Cu0.2Ag0.8InTe2's band gap is 0.93 eV.

Pb0.8Sn0.2Te is a narrow-gap material with a band gap of 0.2 eV.

Magnesium telluride has a wider band gap (3.5 eV) than tritellurium dichloride (1.52 eV).